NaMnPO4
Band-gap energy: 5.18 eV

SrGe2O3S2
Band-gap energy: 3.73 eV